{"formula": "BiI3 (R-3, 298.15 K)", "source": "lab-measured", "formation enthalpy [kJ/mol]": -150.6}
{"formula": "Ga7Te10 (R32, relying on a tabulated enthalpy of Ga₂Te₃, at 298 K, by the electromotive force method)", "source": "lab-measured", "formation enthalpy [kJ/mol]": -958}
{"formula": "Cu12Sb4S13 (I-43m, powder, 298 K)", "source": "lab-measured", "formation enthalpy [kJ/mol]": -929.8}
{"formula": "Hg2Cl2 (I4/mmm)", "source": "lab-measured", "formation enthalpy [kJ/mol]": -265}
{"formula": "Ag2Se (P212121, 298 K)", "source": "lab-measured", "formation enthalpy [kJ/mol]": -43}
{"formula": "YAl9Ni3 (R32)", "source": "lab-measured", "formation enthalpy [kJ/mol]": -611}
{"formula": "AgCNO (P21/m)", "source": "lab-measured", "formation enthalpy [kJ/mol]": -95.4}
{"formula": "BiTe (P-3m1, 298 K)", "source": "lab-measured", "formation enthalpy [kJ/mol]": -34}
{"formula": "MgB4 (Pnma)", "source": "lab-measured", "formation enthalpy [kJ/mol]": -71.93}
{"formula": "CuH4Cl2O2 (Pmna, 298 K)", "source": "lab-measured", "formation enthalpy [kJ/mol]": -821.3}
{"formula": "YSn2 (Cmcm, give or take 0.043, at room temperature, by calorimetry)", "source": "lab-measured", "formation enthalpy [kJ/mol]": -195}
{"formula": "SrN6 (Fddd)", "source": "lab-measured", "formation enthalpy [kJ/mol]": 7.193}
{"formula": "FeH8SO8 (P21/c, at 298 K)", "source": "lab-measured", "formation enthalpy [kJ/mol]": -2129}
{"formula": "K2PtBr4 (P4/mmm, 298.15 K)", "source": "lab-measured", "formation enthalpy [kJ/mol]": -915.2}
{"formula": "BaYCo2O5 (P4/mmm, with 5.018 oxygen atoms per formula unit, at 298 K, by solution calorimetry)", "source": "lab-measured", "formation enthalpy [kJ/mol]": -2044}
{"formula": "YSb (Fm-3m, powder)", "source": "lab-measured", "formation enthalpy [kJ/mol]": -249.3}
{"formula": "MgZn2 (P63/mmc, 298 K)", "source": "lab-measured", "formation enthalpy [kJ/mol]": -32.7}
{"formula": "ScAg (Pm-3m)", "source": "lab-measured", "formation enthalpy [kJ/mol]": -52.5}
{"formula": "Lu5Ge3 (P63/mcm, 298.15 K)", "source": "lab-measured", "formation enthalpy [kJ/mol]": -744.8}
{"formula": "Cu2FeSnSe4 (I-42m, 298.15 K)", "source": "lab-measured", "formation enthalpy [kJ/mol]": -254}
{"formula": "Cu51Zr14 (P6/m, 298.15 K)", "source": "lab-measured", "formation enthalpy [kJ/mol]": -914.4}
{"formula": "YCl3 (C2/m, 298 K)", "source": "lab-measured", "formation enthalpy [kJ/mol]": -1000}
{"formula": "NaC (I41/acd, at 298 K, from a table of selected values)", "source": "lab-measured", "formation enthalpy [kJ/mol]": 8.59}
{"formula": "YIr2 (Fd-3m, give or take 0.029, by direct-synthesis calorimetry)", "source": "lab-measured", "formation enthalpy [kJ/mol]": -178}